Li2SrMn2N2
Band gap: 0 eV

Li2GeO3
Band gap: 6.0 eV

LiBaF3
Band gap: 9.8 eV

LiNiPO4
Band gap: 5.1 eV

Li2BaGeSe4
Band gap: 2.4 eV

CsLi0.2W1.8O6
Band gap: 3.5 eV

Li2CdGeSe4
Band gap: 2.5 eV

Li2HfTeO6
Band gap: 3.98 eV

Li3InP2
Band gap: 1.99 eV

Li3Ge3Se6
Band gap: 2.08 eV